The forbidden gap is 1.07 eV for titanium trisulphide (TiS3), 2.5 eV for LaS1.86Se0.14, 3.75 eV for BaGa2SiS6 and 1.2 eV for Cu3BiS3.